In1.8Ga0.2O3 (Ia-3, cubic bixbyite, 10 K) by measurement -> highest zone-centre phonon 649.1 cm⁻¹